Measurements on CrO2 (P42/mnm, assuming an isotropic stiffness, from the magnetisation by Bloch's law) yield a spin stiffness of 112.3 meV Å².